URh2Ge2
Band-gap energy: 0 eV

Ba3GeO
Band-gap energy: 0.58 eV

La3Pd4Ge4
Band-gap energy: 0 eV

GeSnS3
Band-gap energy: 2.23 eV

ZnGeN2
Band-gap energy: 3.3 eV

Mg2GeSe4
Band-gap energy: 2.02 eV